Table 7. Bandgap of some solids
Material	$E_g$ (eV)
caesium hexachloroplatinate	2.16
Cs2SnCl2.97Br3.03	3.59
NH4Zn2BO3Cl2	6.53
RhSeCl	1.4